NpNiSi2 is a metallic conductor, and has no band gap.

For Na2Ga2SiS6, the band gap is approximately 3.93 eV.

For Ir4Si10Y5, the band gap is zero.

Al4SiC4 is known to have a band gap of 2.5 eV.